composition	value (experimental) [%]
Al2CuO4 (Fd-3m): Reduction of the unit-cell volume from its ambient value, 1 - Vc/V0 (positive means smaller), at which cubic CuAl2O4 turns tetragonal under hydrostatic pressure of about 8 GPa; uncertainty 0.6 percentage points	2.9
TaTe4Ir (Pmn21, 295 K): Contraction of the stacking-axis lattice constant c of TaIrTe4 between ambient pressure and 23.3 GPa of quasi-hydrostatic pressure (not biaxial strain), relative to the ambient value; positive means shorter	10.2
BaH2 (Pnma, powder, 300 K): Volume reduction (positive means shrinkage) of the deuteride BaD2 on going from the Pnma to the P63/mmc phase at the transition pressure of about 2.5 GPa and 300 K	6.4
Cr3Te4 (C2/m, powder): Approximate decrease of the volume of the CrTe6 octahedron around the Cr(1) site (Wyckoff 2a) between ambient pressure and 30 GPa; positive means it shrinks. Quasi-hydrostatic compression, not biaxial strain	27
Bi2Te3 (R-3m, surface, (0001) face, rhombohedral quintuple-layer structure): contraction of first interlayer distance d1 (Te-Bi) relative to bulk, Te-terminated; positive number means contraction	1
Re (P63/mmc, (10-10) face): Approximate contraction of the spacing between the first and second atomic layers of the clean Re(10-10) surface, relative to the bulk spacing (positive is a contraction; tentative, from only two diffracted beams)	17
SrO (Fm-3m): Approximate volume change of SrO at the pressure-induced B1 (NaCl-type) to B2 (CsCl-type) transition at 36 GPa, relative to the B1 volume at the transition (negative means the volume shrinks)	-13
Fe3Pt (Pm-3m): Approximate size of the relative frequency shift of the TA1[110] transverse acoustic phonons of ordered Fe3Pt over the pressure range from ambient to 7 GPa (a stiffening, going by the positive Grüneisen parameters reported)	50